Cd0.37Zn0.63Se
Band-gap energy: 2.23 eV

Na2ZnSn2S6
Band-gap energy: 2.71 eV

K2ZnSn2Se6
Band-gap energy: 1.71 eV

zinc disulfide
Band-gap energy: 2.7 eV